YTaN₂O and BaSi₂O₂N₂ have band gaps of 2.1 and 6.6 eV, respectively. Ca6As1.01Sb0.99N2 is characterized by a band gap of approximately 1.5 eV. The valence and conduction bands of LiSi₂N₃ are separated by approximately 6.4 eV. $E_g$(C₂₄H₂₆N₂O₂S₂) = 2.74 eV. What is the band gap of FeC₂(SN)₂? It is about 3.2 eV.